Ditantalum silicide is a metal ($E_g$ = 0 eV).

Ce5Si3 is a metal, with no band gap.

LaRhSi is metallic, so its band gap is 0 eV.

Cadmium silicon diphosphide (CdSiP2) exhibits a band gap of 2.2 eV.

The band gap of trisilicon tetranitride is 5.05 eV.

For niobium disilicide (NbSi2), the band gap is zero.

Al4SiC4 ($E_g$ = 2.5 eV) is a semiconductor.

YbCu2Si2 has a band gap of 0 eV. It is a metal.

What is the band gap of Fe5SiB2? It has none, as it is a metal.

The band gap in magnesium silicide (Mg2Si) amounts to 0.78 eV.